Values from experiment

[measured] Zr4Rh2O (Fd-3m, powder, cubic eta-carbide type, 300 K): unit cell = a = 12.4 Å
[measured] Lu12Fe2.55Pb2.45 (I4/mmm): unit cell = a = 9.59 Å, c = 9.24 Å
[measured] Zr5Al1.5Si1.5 (P63/mcm): unit cell = a = 8.08 Å, c = 5.66 Å
[measured] BaYAgSe3 (Cmcm, 115 K): unit cell = b = 14.03 Å
[measured] C12H7Cl3 (Cc, 173 K): unit cell = 12.1 Å³ per atom
[measured] C6H4F4I2N2 (P-1, 180 K): unit cell = a = 6.25 Å, b = 6.44 Å, c = 7.51 Å
[measured] AgO (I41/a): unit cell = a = 6.83 Å, c = 9.12 Å, 13.3 Å³ per atom
[measured] PrInO3 (Pnma, powder): unit cell = a = 5.91 Å, b = 8.15 Å, c = 5.65 Å